Cd0.45Mg0.55Se exhibits an energy gap of 2.82 eV. For TlFeSe₂, E_g = 0.68 eV.